For Sr₂ScO₃CuS, $E_g$ = 3.17 eV. Sr₁₈Ge₉O₅S₃₁ possesses a band gap of 3.61 eV. With a band gap of approximately 3.25 eV, sodium tetrathiostannate is a wide-gap material. Hg₃S₂Cl₂ has a 2.56 eV band gap.